Ga0.877In0.123As0.112Sb0.888
Band gap: 0.58 eV

InAs0.4Sb0.6
Band gap: 0.1 eV

Ga0.6In0.4As
Band gap: 0.9 eV

InGaZnO4
Band gap: 3.5 eV

TlInSe2
Band gap: 1.21 eV

In3As2P
Band gap: 0.7 eV